| Crystal | Band-gap energy (eV) |
|---|---|
| InSbMoO₆ | 2.9 |
| PrMo₆Se₈ | 0 |
| BMo₂ | 0 |
| TmMo₆S₈ | 0 |